UPd2Ga is a metal (Eg = 0 eV). PdSn2 is metallic, so its band gap is 0 eV. For PdSbSe, the band gap is zero. Pd2HfAl is metallic, so its band gap is 0 eV. PdSb2 is a metallic conductor, and has no band gap. K2PdBr4 exhibits a band gap of 1.82 eV.